Re24Ti5
Band gap: 0 eV

ReSi
Band gap: 0 eV

Sc3Rh
Band gap: 0 eV

RhAsS
Band gap: 1.2 eV

B4NdRh4
Band gap: 0 eV

ErB4Rh4
Band gap: 0 eV

CaRh2
Band gap: 0 eV

ZnRh2O4
Band gap: 2.2 eV

CuRhO2
Band gap: 1.9 eV

RhAs2
Band gap: 1.15 eV